The band gap in Cu₃SbSe₃ amounts to approximately 0.95 eV.

The conduction band of CdSe lies around 1.74 eV above its valence band.

CsCdDySe₃ ($E_g$ = 2.57 eV) is a semiconductor.

FeNb₄Se₈ has no band gap: it is a metal.

$E_g$(AgBiSeO) = 0.95 eV.

What is the band gap of Na₄MgSi₂Se₆? It is around 2.85 eV.